For lanthanum tristannide, the band gap is zero.

Tritin tetraoxide is characterized by a band gap of about 2.9 eV.

Dicalcium stannate is an insulator whose band gap is around 5.05 eV.

For Tl2SnSe3, the band gap is about 1.3 eV.